Band gap
- Mg₂GeSe₄: 2.02 eV
- Co₂MnGe: 0 eV
- SrPd₂Ge₂: 0 eV
- platinum digermanide: 0 eV
- germanium(II) iodide (GeI₂): 2.59 eV
- BaCdGeSe₄: 1.77 eV
- Tl₂GeTe₅: 0.17 eV
- SrGeOS₂: 3.9 eV
- UFe₂Ge₂: 0 eV
- AgGaGe₂Se₆: 2.15 eV